Eg(PrMnO3) = 1.0 eV. BiMnO3 is a semiconductor. Its forbidden gap is 0.9 eV.